Laboratory data

formula, source, magnetic order
"HoCrWO6 (Pna21, powder, polar orthorhombic, ordered Cr/W, 2 K)", lab-measured, antiferromagnetic
"VO2 (P21/c, down to 10 K, by magnetic susceptibility, on a polycrystal)", lab-measured, none